KSnSb exhibits a bandgap of 0.54 eV.

The bandgap in KLaTiO₄ amounts to 4.09 eV.